| Compound | Energy gap (eV) |
|---|---|
| Y3Os8B6 | 0 |
| B4Rh4Th | 0 |
| silicon triboride (SiB3) | 2.0 |
| manganese diboride (MnB2) | 0 |
| terbium dodecaboride | 0 |
| ditungsten boride (W2B) | 0 |